PuNi2 (Fd-3m, polycrystal, load 0.245 N) | measured | Vickers hardness 6.22 GPa
YbB6 (Pm-3m, load 0.49 N) | measured | Vickers hardness 21.6 GPa
ZrO2 (P21/c, polycrystal, 100% dense) | measured | Vickers hardness 11.1 GPa
UPt3 (P63/mmc, polycrystal) | measured | Vickers hardness 3.97 GPa
Fe0.97Sb1.99As0.02O4 (P42/mbc) | measured | Vickers hardness 2.46 GPa
CdF2 (Fm-3m, (111) face) | measured | Vickers hardness 1.53 GPa
FeAs2 (Pnnm, load 0.98 N) | measured | Vickers hardness 6.08 GPa
TaC (Fm-3m, polycrystal, 99.3% dense, load 98 N) | measured | Vickers hardness 14.6 GPa
LaB6 (Pm-3m, polycrystal, load 9.8 N) | measured | Vickers hardness 17.2 GPa
LuRh3B (Pm-3m, polycrystal) | measured | Vickers hardness 7.7 GPa
Sn3N4 (Fd-3m, load 1 N) | measured | Vickers hardness 11 GPa
KH2AsO4 (I-42d) | measured | Vickers hardness 1.42 GPa
Y0.98Ca0.02CrO3 (Pnma, load 4.9 N) | measured | Vickers hardness 13.04 GPa
CaMgC2O6 (R-3, load 0.98 N) | measured | Vickers hardness 3.92 GPa
Y2SiO5 (C2/c, polycrystal) | measured | Vickers hardness 5.3 GPa
Ir2Si (Pnma, polycrystal, load 0.1 N) | measured | Vickers hardness 11.85 GPa